compound	ordered moment (measured) [μB]
CeRhIn4.74Sn0.26 (P4/mmm, tetragonal HoCoGa5-type, for Ce)	0.28
BaFe2S3 (Cmcm, orthorhombic Cmcm spin ladder, for Fe)	1.3
TbH2 (Fm-3m, powder, for Tb, 4 K)	7.9
CdCr2S4 (Fd-3m, normal cubic spinel, for Cr, 2 K)	3
DyFe6Sn6 (Cmcm, powder, for Dy, 3.6 K)	5.2
Fe4Bi2O9 (Pbam, for Fe, 15 K)	3.5
Sr2Mn2O5 (Pbam, at 20 K, by neutron diffraction, on a powder, for Mn)	3.4
Ba2LuRuO6 (Fm-3m, powder, for Ru, 5 K)	2.4
Ca2Mn3O8 (C2/m, give or take 0.2, the larger of two Mn sites' moments, at 4 K, by neutron diffraction, on a powder, for Mn)	2.5
YMn0.9Ti0.1O3 (P63cm, doped, hexagonal, for Mn, 6 K)	2.3
HoMnSi (Pnma, for Mn, 2 K)	2.7
UAu2Si2 (I4/mmm, tetragonal ThCr2Si2 type, for U, 2 K)	0.9
Au4Cr (I4/m, Au4X structure, for Cr)	3.2
LiV(GeO3)2 (P21/c, roughly, by neutron diffraction, for V)	1.1
KUO3 (Pm-3m, powder, for U)	0.2
Ca2Y2Cu5O10 (Fmmm, edge-sharing CuO2 chain structure, for Cu)	0.9
PuBi (Fm-3m, for Pu)	0.5
NaMnF4 (P21/c, powder, for Mn, 4 K)	3.5
YRuO3 (Pnma, powder, for Ru, 1.7 K)	0.33
NiBiO3 (P-1, powder, for Ni, 5 K)	1.8
NdMnGe (P4/nmm, powder, for Nd, 2 K)	3.1
Cu3Mo2O9 (P21/m, powder, monoclinic P2_1/m, for Cu, 1.6 K)	0.74
Sr2ScOsO6 (P21/c, powder, for Os)	1.6
TbB4 (P4/mbm, at 11 K, by neutron diffraction, on a single crystal, for Tb)	8.9
Sr2DyRuO6 (P21/c, give or take 0.1, at a low temperature, by neutron diffraction, on a powder, for Dy)	4.9
HoRh4B4 (P42/nmc, extrapolated to 0 K, by neutron diffraction, for Ho)	8.7
CrNiAs (P-62m, powder, for Cr)	1.2
HoZn2 (Imma, the amplitude of a sinusoidal modulation, at 4.2 K, by neutron diffraction, on a powder, for Ho)	9.4
LiFeW2O8 (C2/c, powder, monoclinic wolframite-type double tungstate, for Fe, 5 K)	4.2
EuCo1.6Ni0.4As2 (I4/mmm, ThCr2Si2-type collapsed tetragonal, for Eu, 6 K)	6.8
CeMg3 (Fm-3m, with a Néel temperature of 4 K, at 2 K, by neutron diffraction, for Ce)	0.59
MnO (Fm-3m, rocksalt with rhombohedral distortion below the Neel temperature, for Mn)	4.9